| Material | Gap (eV) |
|---|---|
| Cu2CdGeS1.6Se2.4 | 1.61 |
| CsBa2SnS4Cl | 2.6 |
| BaHf0.176Zr0.824S3 | 1.88 |
| BaCdGeS4 | 2.58 |